| Compound | Eg (eV) |
|---|---|
| U3Sb4Rh3 | 0 |
| UAu2Si2 | 0 |
| UIrGe | 0 |
| UGe2 | 0 |
| UAl2Si2 | 0 |
| UIr3B2 | 0 |
| U3Ir | 0 |
| UCo2 | 0 |
| UCo2Ge2 | 0 |
| UAgCu4 | 0 |